Consider lanthanum oxyiodide (LaOI), which has a bandgap of around 4.82 eV. Another example is Ca5Mg4(VO4)6, with a bandgap of 2.59 eV.